| Material | Band gap (eV) |
|---|---|
| SnS0.3Se0.7 | 0.91 |
| Na₂ZnSnS₄ | 3.1 |
| Bi2Te1.6S1.4 | 0.2 |
| Nd₄(GeS₄)₃ | 2.62 |
| KSrPS₄ | 3.92 |
| CsCuZrS₃ | 1.42 |